Ba3FeS4Cl is a semiconductor whose band gap is 1.65 eV. EuZrS3 is a semiconductor. Its band gap is about 1.09 eV.